The band gap of PuPt3 is 0 eV, as it is metallic.

Pt3Te4 is metallic, so its band gap is 0 eV.

CaPtSi3 has a band gap of 0 eV. It is a metal.

The band gap of Pt2Si2Y is 0 eV, as it is metallic.

LaInPt is a metal, with no band gap.

What is the band gap of YPtIn? It has none, as it is a metal.

U2Pt2In is a metal (Eg = 0 eV).

LaPt is metallic, so its band gap is 0 eV.

For EuGePt, the band gap is zero.

LaPt4Ge12 has a band gap of 0 eV. It is a metal.